V0.3333TiS2 is a metallic conductor, and has no band gap. The band gap of Cu2MgSiS4 is approximately 3.2 eV. How wide is the band gap in La0.92Bi1.08S3? It's 0.98 eV. Going from Cu2HgSnS4 to TaCuS3, the band gap rises from 0.9 eV to 1.24 eV. CdAl2S4 is known to have a band gap of 4.2 eV. SnS1.74Se0.26 has a 1.92 eV band gap. Ba5In4Te4S7 has a band gap of about 2.13 eV. Nd2S3 ($E_g$ = 2.65 eV) is a semiconductor. The accepted value for the band gap of PtS2 is 0.95 eV.